Table 2. Band-gap energy of some solids
Material	E_g (eV)
HgBr2	3.6
K2TeBr6	2.17
Cs2LiYBr6	5.7
Hg3AsS4Br	2.43
CuTe2Br	1.2
Cs2SnCl2.97Br3.03	3.59